Measured properties

InN (P63mc, at 295 K, by optical absorption, on a film) by measurement -> temperature slope of the gap -0.243 meV/K
SiC (P63mc, above 300 K, by optical absorption) by measurement -> temperature slope of the gap -0.33 meV/K
Al2O3 (R-3c, from 293 to 1,700 K, by vacuum ultraviolet spectroscopy) by measurement -> temperature slope of the gap -0.85 meV/K